TbMo6Se8
Bandgap: 0 eV

Sr2GaO3CuSe
Bandgap: 1.86 eV

Na3CuSnSe4
Bandgap: 2.07 eV

Al2CdSe4
Bandgap: 2.95 eV

indium monoselenide (InSe)
Bandgap: 1.25 eV

BaHgSe2
Bandgap: 1.56 eV

La2SnSe5
Bandgap: 1.65 eV

BaZn(SeO3)2
Bandgap: 3.8 eV

silver aluminium selenide (AgAlSe2)
Bandgap: 2.55 eV

Cu2CdGeS1.6Se2.4
Bandgap: 1.61 eV